Consider Bi₂O₂(BO₂(OH)), which has a band gap of about 2.85 eV. C₁₄H₁₀ (E_g = 3.9 eV) is a wide-gap material. Mn₃As₂H₂₆S₈N₁₀ has a 2.46 eV band gap. E_g(C₁₆H₂₄Br₂Cl₂CuN₂) = 2.09 eV.